Ba2SnS5 (Eg = 2.38 eV) is a semiconductor.

U2SnRh2 is a metal (Eg = 0 eV).